Take the band gap of Ga1.2In0.8O3 to be 3.82 eV. Mo8Ga41 is a metal (Eg = 0 eV).